Ag2In2SiSe6 is characterized by a band gap of 1.68 eV. It takes 0.9 eV to lift an electron across the band gap of In4S5.